ZnO is a wide-gap material with a gap of about 3.35 eV. ZnSnSb2's gap is around 0.4 eV. $E_g$(ZnTm2S4) = 3.6 eV. Going from ZnCdSe2 to ZnI2, the gap rises from 2.1 eV to 4.75 eV. IrZn2 is a metal, with no gap.